| Material | $E_g$ (eV) |
|---|---|
| HfS1.2Se0.8 | 1.66 |
| Cu3YSe3 | 0.88 |
| AgGaSnSe4 | 1.7 |
| SrHgGeSe4 | 2.42 |